The bandgap of V5O9 (0.2 eV) is narrower than that of gadolinium orthoaluminate (GdAlO3) (7.08 eV).

Li2PdO3 has a 2.29 eV bandgap.

Going from Te2V2O9 to Bi3O4Cl, the bandgap rises from 2.0 eV to 2.8 eV.

It takes around 2.46 eV to lift an electron across the bandgap of C18H14N2O2S2.